{"formula": "Fe0.983Ni2.007Mn0.009 (Fm-3m)", "source": "experimental", "Young's modulus [GPa]": 178.3}
{"formula": "Sm2O3 (C2/m, polycrystal)", "source": "experimental", "Young's modulus [GPa]": 150}
{"formula": "Fe5Si3 (P63/mcm, polycrystal, 273 K)", "source": "experimental", "Young's modulus [GPa]": 225}
{"formula": "Pt4.956Rh1.044 (Fm-3m)", "source": "experimental", "Young's modulus [GPa]": 191.7}
{"formula": "Dy2O3 (Ia-3, powder)", "source": "experimental", "Young's modulus [GPa]": 186}
{"formula": "Y2O3 (Ia-3)", "source": "experimental", "Young's modulus [GPa]": 173}
{"formula": "NbSi2 (P6222)", "source": "experimental", "Young's modulus [GPa]": 362.8}
{"formula": "ThO2 (Fm-3m, 298 K)", "source": "experimental", "Young's modulus [GPa]": 249.7}
{"formula": "B4C (R-3m, polycrystal, 295 K)", "source": "experimental", "Young's modulus [GPa]": 457}
{"formula": "Ti2CS (P63/mmc, polycrystal)", "source": "experimental", "Young's modulus [GPa]": 316}
{"formula": "TiC0.40N0.60 (Fm-3m, ceramic, rocksalt (B1), 296 K)", "source": "experimental", "Young's modulus [GPa]": 473}
{"formula": "Al2Cu (I4/mcm, theta phase, 4.2 K)", "source": "experimental", "Young's modulus [GPa]": 109.9}
{"formula": "Ta0.15Ti0.85C (Fm-3m)", "source": "experimental", "Young's modulus [GPa]": 457}
{"formula": "Fe1.038Ni2.962 (Fm-3m)", "source": "experimental", "Young's modulus [GPa]": 206}
{"formula": "Li2Si2O5 (Ccc2, polycrystal, 295 K)", "source": "experimental", "Young's modulus [GPa]": 122}
{"formula": "TiN (Fm-3m)", "source": "experimental", "Young's modulus [GPa]": 469}